GdNbO4 is a wide-gap material whose bandgap is 4.93 eV. NbSe3 has a bandgap of 0 eV. It is a metal. Nb5Si3 is a metal ($E_g$ = 0 eV). What is the bandgap of Nb3Rh? It has none, as it is a metal.